Some typical values of the band gap are 2.37 eV for HgI, 2.52 eV for Hg4BiS2Cl5, 2.05 eV for Tl2Hg3S4, 1.03 eV for Hg0.316Cd0.684Se, 3.6 eV for HgBr2, 0 eV for Hg2Mg, 3.27 eV for CdHgC4(SN)4, 2.41 eV for Cd2Hg2Br2S2, 2.41 eV for Hg3AsS4Cl and 1.6 eV for Cu2HgGeS4.